Take the band gap of GeS0.46Se0.54 to be about 1.36 eV. The conduction band of GaTe0.65Se0.35 lies about 1.8 eV above its valence band. In1.6Ga0.4HgSe4 is a semiconductor. Its band gap is around 1.69 eV. Take the band gap of SnS1.4Se0.6 to be 1.65 eV.